Cu2OSeO3 has a band gap of 2.5 eV.

Cu2BaSnSeS3 is a semiconductor. Its band gap is around 1.8 eV.

Li2Cd3(SeO3)4 has a wider band gap (4.88 eV) than HfS1.6Se0.4 (1.73 eV).

Zn0.25Mn0.75Ga2Se4 (E_g = 2.52 eV) is a semiconductor.

The band gap in CsHgSbSe3 amounts to 1.65 eV.